Going from Cd0.277Hg0.723Te to GaTe0.6Se0.4, the band gap rises from 0.2 eV to 1.78 eV. It takes 0.28 eV to lift an electron across the band gap of AgPbBiTe3. For niobium(IV) telluride, the band gap is zero.